The conduction band of PbHg3Ti4O12 lies approximately 2.12 eV above its valence band. Li2O has a band gap of about 8.0 eV.